Table 2. Band-gap energy of some solids
Material	$E_g$ (eV)
SnS	1.08
Er2Ti2S2O5	1.94
CeYbS3	1.3
LaErS3	1.6
Co9S8	0
CuSm3GeS7	2.29